E_g(CaNbO₂N) = 2.0 eV.

It takes 6.05 eV to lift an electron across the band gap of Na₂Ca₂(CO₃)₃.